Reported measurements

Measurements on LuAl2Pd5 (I4/mmm) yield a unit cell of a = 4.09 Å.